| Compound | Forbidden gap (eV) |
|---|---|
| Cd₂P₃Cl | 1.87 |
| Eu(CdSb)₂ | 0.52 |
| CsCdYSe₃ | 2.54 |
| Pb0.1Cd0.9I2 | 2.96 |
| CdF₂ | 8.0 |
| CdCr₂Se₄ | 1.3 |
| Li₂CdGeS₄ | 3.15 |
| MnCd₄Te₅ | 1.72 |
| EuCdGeS₄ | 2.5 |
| Ca₂CdP₂ | 1.98 |